With a band gap of 2.4 eV, cerium sesquioxide is a semiconductor. AgScO₂ is a wide-gap material with a band gap of 3.8 eV. K₄Ce₂Ta₁₀O₃₀ ($E_g$ = 2.3 eV) is a semiconductor. LiVCuO₄'s band gap is about 2.15 eV.